Experimental results

H4C5N3 (P21/c, 288 K) | lab-measured | unit cell 10.30 Å³ per atom
BiPd (P21, powder, monoclinic alpha) | lab-measured | unit cell a = 5.628 Å, b = 10.662 Å, c = 5.675 Å
FeSbS (P21/c) | lab-measured | unit cell 16.63 Å³ per atom
Ba3P4 (Fdd2) | lab-measured | unit cell a = 14.851 Å, b = 18.236 Å, c = 6.15 Å
Sm11Ni4In9 (Cmmm, polycrystal) | lab-measured | unit cell b = 21.903 Å
ZnPS3 (C2/m, powder, 295 K) | lab-measured | unit cell a = 5.98 Å, b = 10.347 Å, c = 6.806 Å
Mg3V1.98Nb0.02O8 (Cmce, 298 K) | lab-measured | unit cell a = 6.063 Å, b = 11.444 Å, c = 8.317 Å
LaIrAsO (P4/nmm) | lab-measured | unit cell c = 8.557 Å
PuRu2 (Fd-3m) | lab-measured | unit cell a = 7.472 Å, 17.38 Å³ per atom
Gd6FeBi2 (P-62m, 290 K) | lab-measured | unit cell a = 8.366 Å, c = 4.24 Å, 28.56 Å³ per atom
MoSSe (P63/mmc) | lab-measured | unit cell c = 12.697 Å
Li2IrO3 (C2/m, powder) | lab-measured | unit cell a = 5.17 Å, b = 8.937 Å, c = 5.123 Å
Zn0.99Sb0.01O (P63mc, film) | lab-measured | unit cell a = 3.26 Å, c = 5.23 Å
RaF2 (Fm-3m) | lab-measured | unit cell a = 6.368 Å, 21.52 Å³ per atom
BaMnSbF (P4/nmm, powder, tetragonal ZrCuSiAs-type, 4 K) | lab-measured | unit cell a = 4.464 Å, c = 9.789 Å
Ba2Li3TaN4 (C2/c, 298 K) | lab-measured | unit cell a = 11.294 Å, b = 5.678 Å, c = 11.35 Å
CoTe2 (Pnnm) | lab-measured | unit cell a = 5.301 Å, b = 6.298 Å, c = 3.882 Å, 21.60 Å³ per atom
LaFeAsO (P4/nmm, tetragonal ZrCuSiAs-type) | lab-measured | unit cell a = 4.036 Å, c = 8.738 Å
Al1.984Fe0.054Si0.972O5 (Pnma) | lab-measured | unit cell a = 7.685 Å
NdCu3Ru4O12 (Im-3) | lab-measured | unit cell a = 7.455 Å, 10.36 Å³ per atom
SrMnBi2 (I4/mmm, powder, tetragonal layered AMnBi2 type, 300 K) | lab-measured | unit cell a = 4.561 Å, c = 23.104 Å
C4H10BON2Cl (P-1, 173 K) | lab-measured | unit cell 10.04 Å³ per atom
RbPr2Ag3Te5 (Cmcm) | lab-measured | unit cell a = 4.618 Å, b = 16.014 Å, c = 18.644 Å
Sn0.16TaSe2 (P63/mmc, 293 K) | lab-measured | unit cell a = 3.441 Å